| Material | Band gap (eV) |
|---|---|
| Cd3Se3O10 | 4.39 |
| titanium(III) oxybromide | 1.65 |
| strontium plumbate | 1.76 |
| Ba3Ge2O4Te3 | 2.08 |
| BiMn2O5 | 1.2 |
| Bi2TeO5 | 3.21 |